The energy gap in Cu2WO4 amounts to 1.97 eV. Cu(OH)Cl is characterized by an energy gap of around 2.4 eV. Ba3In2O6 is a semiconductor with an energy gap of about 2.8 eV. YCuOSe possesses an energy gap of about 2.58 eV. With an energy gap of 0.9 eV, NaV2O5 is a semiconductor. Ytterbium vanadate has a 3.79 eV energy gap. Bismuth(III) oxyiodide is known to have an energy gap of 1.79 eV. The energy gap of Y2GdSbO7 is approximately 2.44 eV. Cadmium osmate (Cd2Os2O7) is characterized by an energy gap of around 0.08 eV. Lanthanum oxide is an insulator whose energy gap is approximately 6.0 eV.